Cu3Pt is a metal (E_g = 0 eV).

Na3CuSnSe4 has a 2.07 eV band gap.

Take the band gap of GaCuO2 (Pna21) to be 1.47 eV.

Hf3Co(CuS4)2 and Cu2BaGeSe4 have band gaps of 0.22 and 1.88 eV, respectively.

UCu5 is a metal (E_g = 0 eV).

YCuOSe's band gap is 2.58 eV.

Take the band gap of Rb2Gd4Cu4S9 to be 1.94 eV.

Cu2V2O7 has a band gap of approximately 2.2 eV.

Cu2ZnSnS1.84Se2.16 is a semiconductor whose band gap is approximately 1.27 eV.